| Compound | Energy gap (eV) |
|---|---|
| LiGaS2 | 4.15 |
| ZnLu2S4 | 3.7 |
| Cd(LuS2)2 | 2.5 |
| BaHf0.331Zr0.669S3 | 1.88 |
| (K3I)SmB12(GaS4)3 | 2.35 |
| Y2O2S | 4.7 |
| CdSnSCl2 | 2.87 |
| K2BaP2S6 | 4.1 |
| Tl2S5 | 1.5 |
| Pb7S2Br10 | 2.0 |